Values from experiment

## ZrCo2 (Fd-3m): Solubility limit of Ni in ZrCo2: the approximate largest x in Zr(Co1-xNix)2 (about 51 at% Ni overall) up to which the cubic Laves phase stays stable as Ni replaces Co
Experimental results
value: 0.76 fraction of Co sites